Band gap
- KBiP2S6: 2.3 eV
- KSr4B3O9: 3.91 eV
- KTbSe4: 1.65 eV
- KCuCe2S6: 1.8 eV
- K2Na2Sn3S8: 2.38 eV
- KBr: 7.4 eV
- KF: 10.8 eV
- KNb3O8: 3.7 eV
- KV3O8: 1.91 eV
- Na0.3K0.7Ag2PS4: 2.89 eV